For KCu4S2Te, the gap is zero.

KTiAsO5 has a gap of approximately 3.29 eV.

It takes 1.44 eV to lift an electron across the gap of K2Fe4O7.

What is the gap of K2Zn3S4? It is 3.7 eV.

KSmGeSe4 has a gap of around 2.2 eV.

K2PdCl4 possesses a gap of about 1.83 eV.